Values from experiment

| composition | unit cell, measured |
|---|---|
| KGdS2 (R-3m) | c = 21.901 Å |
| BaTaO2N (Pm-3m) | a = 4.113 Å |
| SiNi (Pnma) | a = 5.175 Å, b = 3.332 Å, c = 5.609 Å, 12.09 Å³ per atom |
| C14H18Cl2N2Pd (P-1) | a = 7.695 Å, b = 7.971 Å, c = 8.049 Å |